For Fe₂B₂O₅, Eg = 3.6 eV.

With an energy gap of 5.18 eV, La(OH)SO₄ is an insulator.

It takes approximately 2.06 eV to lift an electron across the energy gap of Bi₂Pd(SeO₃)₄.

Consider CaFeOS, which has an energy gap of 1.43 eV.

NpN is a metal (Eg = 0 eV).

The energy gap of NpRh₃ is 0 eV, as it is metallic.

NpNiSi₂ has an energy gap of 0 eV. It is a metal.

Np has no energy gap: it is a metal.

NpRh₂Sn is a metal (Eg = 0 eV).

The energy gap of Ce₇Ni₃ is 0 eV, as it is metallic.